Table 1. Forbidden gap of some solids
Material	E_g (eV)
Cu3TaS4	2.75
Rb2Gd4Cu4S9	1.94
Sr2SnS5	2.38
MnTa4S8	0
Mg2SnS4	2.05
OsSbS	1.2